The forbidden gap is 2.5 eV for silver carbonate (Ag2CO3), 2.27 eV for bismuth zirconate, 0.5 eV for LuFe2O4 and 4.4 eV for Ba3Zn6(TeO6)(Si2O7)2.